For Ba2TbBiO6, Eg = 0.92 eV. RbTb2CuSe4 (Eg = 1.62 eV) is a semiconductor. Ta3PbS6 is metallic, so its band gap is 0 eV. It takes 2.75 eV to lift an electron across the band gap of copper tantalum sulfide (Cu3TaS4). For VTa3S6, the band gap is zero. For AgNb0.35Ta0.65O3, the band gap is 3.0 eV.